HoMnO3 is known to have a bandgap of 1.35 eV.

The conduction band of CuBi2O4 lies around 1.75 eV above its valence band.

Li3PO4 has a wider bandgap (8.0 eV) than V5O9 (0.2 eV).

CaO is an insulator whose bandgap is around 7.0 eV.

The conduction band of Ba3Sc0.5In1.5O5Cu2S2 lies around 2.09 eV above its valence band.